Bi₃Rh has a gap of 0 eV. It is a metal.

CeB₂Rh₂C has no gap: it is a metal.

RhSn₂ is a metal (E_g = 0 eV).

NbRh has no gap: it is a metal.

For Rh₃Y, the gap is zero.

The gap of BaRh₂P₂ is 0 eV, as it is metallic.